P2Pd3S8 (Eg = 2.12 eV) is a semiconductor.

For WS2, Eg = 1.35 eV.

The energy gap of Ge2SeS is 1.28 eV.

K2Hg3Ge2S8 has a wider energy gap (2.7 eV) than Li2TeS3 (1.95 eV).

BaHf0.64Zr0.36S3 has a 1.96 eV energy gap.

What is the energy gap of Sm4GaSbS9? It is 2.23 eV.

Cu2Sn0.5Si0.5S3 has an energy gap of 1.4 eV.

LiEuAsS3 exhibits an energy gap of 2.0 eV.

CrSBr's energy gap is 1.5 eV.